LuCo3B2 is metallic, so its band gap is 0 eV. For UCoGe, the band gap is zero. For Co(SiP)3, the band gap is 1.46 eV. Dicobalt boride (Co2B) is a metal, with no band gap. CoSc is a metal ($E_g$ = 0 eV). CeCoGe2 is a metallic conductor, and has no band gap.